The valence and conduction bands of CdSe0.4Te0.6 are separated by 1.4 eV.

The accepted value for the energy gap of Eu₄O₄Se₃ is approximately 1.26 eV.

What is the energy gap of BaBiSe₃? It is 0.9 eV.

Nb₃Se₄ is a metal (E_g = 0 eV).

Consider Al₂CdSe₄, which has an energy gap of 2.95 eV.

SnS1.74Se0.26 has a 1.92 eV energy gap.

Al0.08In1.92Se3's energy gap is 1.8 eV.

With an energy gap of 1.57 eV, Ag₂BaGeSe₄ is a semiconductor.

Gd₄Ti(SeO)₄ exhibits an energy gap of about 0.38 eV.

The energy gap in LaFS0.11Se0.89 amounts to 2.23 eV.